Li3Ge3Se6's band gap is about 2.08 eV. Consider Cs2ZnGe3S8, which has a band gap of about 3.32 eV. SrAlGe is a metal, with no band gap. GeNb2 is a metal (Eg = 0 eV). It takes approximately 1.99 eV to lift an electron across the band gap of CsTaGeS5. Rb2Ag2GeSe4 possesses a band gap of 1.83 eV. CsGeB3O7 possesses a band gap of approximately 5.76 eV. Magnesium germanium diphosphide (MgGeP2) has a band gap of 2.0 eV. The band gap of Na2In2GeSe6 is 2.47 eV. Cu2ZnSn0.1Ge0.9S4 exhibits a band gap of around 2.2 eV.